Nb3Pb has no forbidden gap: it is a metal. Nb8Cu2O21 has a forbidden gap of 1.65 eV. What is the forbidden gap of Nb3Bi? It has none, as it is a metal. Niobium(IV) selenide (NbSe2) is a metallic conductor, and has no forbidden gap.